The band gap is 2.14 eV for lead(II,IV) oxide, 2.25 eV for NaCu2O2, 2.3 eV for lead hexaferrite and 1.2 eV for lithium manganese oxide (LiMn2O4).